formula, source, value [site fraction]
"YCo5 (P6/mmm): Fraction of the 3g cobalt sites (those in the yttrium-free plane) occupied by Ni in YCo4Ni, where Ni replaces 20% of the Co; below the random share of 0.20, so Ni prefers 2c to 3g", measured, 0.14